| Compound | Gap (eV) |
|---|---|
| Sr2CdGe2OS6 | 3.13 |
| (Al0.17Ga0.83)2O3 | 4.98 |
| Fe(IO3)3 | 2.1 |
| KZn2BO3Br2 | 5.93 |
| Bi2InTaO7 | 2.81 |
| Bi2O2(BO2(OH)) | 2.85 |